Mn₂Au is a metal (E_g = 0 eV). CaAuIn₂ is a metal (E_g = 0 eV).